[lab-measured] C (R-3m, along c): Change of the lattice constant c of graphite (two-layer hexagonal cell, c about 0.671 nm) per atomic percent of substitutional boron (doped minus pure; negative means contraction): value = -0.000594 nm per at.% B